With a band gap of 1.26 eV, La₂PbSe₄ is a semiconductor. La₃GaS₅O ($E_g$ = 2.3 eV) is a semiconductor.